Table 2. Band gap of some solids
Material	E_g (eV)
Pt2Y	0
PuC	0
PuRh2	0
Pu3S4	0.5
Pu2C3	0
Pu	0
Pu2TeO2	0.65
RbHfCuS3	1.7
Rb3Ti3P5O20	3.54
RbZn4As3	0.58